Values from experiment

[lab-measured] AlCuS2 (I-42d, polycrystal): Solubility limit of Fe in CuAlS2: largest x at which CuAl(1-x)Fe(x)S2 (Fe replacing Al, not Cu) formed a chalcopyrite solid solution, in alloys prepared at 5.5 GPa and 573 to 1573 K; CuAlS2 and CuFeS2 were not fully miscible: value = 0.1 mole fraction of CuFeS2